Some typical values of the gap are 1.8 eV for Y0.667Cu3Ti4O12, 2.97 eV for TiOF2, 3.65 eV for ZrTiO4, 3.02 eV for Sr0.95La0.05TiO3, 2.2 eV for Fe2TiO5, 3.1 eV for Bi3TiNbO9, 0 eV for FeTi, 1.82 eV for TiSnO3, 0.78 eV for SnZr0.58Ti0.42Se3 and 3.3 eV for BaBi4Ti4O15.